Ditellurium bromide (Te2Br) possesses a band gap of 0.6 eV.

Bi2TeO5 has a 3.21 eV band gap.

For Mo6Te8, the band gap is zero.

Tellurium dioxide exhibits a band gap of around 3.8 eV.